Reported measurements

Q: What elastic constant C14 has been measured for Ca3TaGa3(SiO7)2 (P321, 4.2 K)?
A: 1.2 GPa.

Q: What elastic constant C14 has been measured for Bi (R-3m, 290 K)?
A: 7.28 GPa.

Q: What elastic constant C14 has been measured for CaCO3 (R-3c)?
A: -20 GPa.